Hafnium is a metallic conductor, and has no band gap. What is the band gap of hafnium diboride? It has none, as it is a metal.